Band gap
- yttrium platinum antimonide: 0.16 eV
- Tb4GaSbS9: 2.44 eV
- Sr2Sb2S3O2: 2.44 eV
- Sr2InSbO6: 4.2 eV
- ScV0.4P0.6O4: 3.61 eV
- ScV0.6P0.4O4: 3.2 eV